{"formula": "U2O5 (Pnma)", "source": "experimental", "unit cell": "a = 6.85 Å, b = 8.27 Å, c = 31.71 Å, 16.0 Å³ per atom"}
{"formula": "MnGaGe (P4/nmm)", "source": "experimental", "unit cell": "a = 3.97 Å, c = 5.88 Å"}
{"formula": "DyCuAs2 (P4/nmm, powder)", "source": "experimental", "unit cell": "a = 3.88 Å"}
{"formula": "TbMg2 (P63/mmc)", "source": "experimental", "unit cell": "a = 6.09 Å, c = 9.81 Å, 26.3 Å³ per atom"}
{"formula": "LaSeCl (Pnma)", "source": "experimental", "unit cell": "a = 7.61 Å, b = 4.34 Å, c = 9.1 Å"}
{"formula": "Sc (P63/mmc)", "source": "experimental", "unit cell": "a = 3.3 Å, c = 5.28 Å, 24.8 Å³ per atom"}
{"formula": "MoTe2 (P21/m, powder, monoclinic 1T', 300 K)", "source": "experimental", "unit cell": "a = 6.33 Å, b = 3.47 Å, c = 13.85 Å"}
{"formula": "YB3H18C2S (P21/c)", "source": "experimental", "unit cell": "9.8 Å³ per atom"}